How wide is the bandgap in RbCdCO₃F? It's approximately 5.35 eV.

The bandgap of lithium yttrium fluoride is approximately 10.3 eV.

Lanthanum fluoride sulfide is characterized by a bandgap of 2.8 eV.

The accepted value for the bandgap of BaAlBO₃F₂ is about 7.52 eV.